It takes 3.87 eV to lift an electron across the band gap of Cs2SnCl5.6Br0.4. Eg(NaBr) = 7.5 eV. NbBr₅ has a band gap of 2.0 eV. The valence and conduction bands of Rb₂TeBr₆ are separated by 2.19 eV.